ZnO (P63mc, film): Greatest Te content (approximate) taken up on the Zn site of ZnO with the film still epitaxial, though tilted. Phase separation is seen above this content | lab-measured | value 3.4 at% Te